Values from experiment

compound	unit cell (lab-measured)
MgVCuO4 (Cmcm)	a = 5.69 Å, b = 8.71 Å, c = 6.28 Å